Table 5. Bandgap of some solids
Material	$E_g$ (eV)
PbS0.5Se0.5	0.33
Pb₄SCl₆	2.5
CsPb2Cl0.93Br4.07	3.88
SrPb₃	0
lead tin fluoride	3.5
KPbBiSe₃	0.58
TlPb2Br0.5I4.5	2.39
RbPb₂Cl₂Br₃	3.62
Li₂Pd₃B	0
Rb₂PdC₂	2.77